BaFMgBi is a semiconductor whose gap is about 0.9 eV. The gap of magnesium difluoride is 12.2 eV.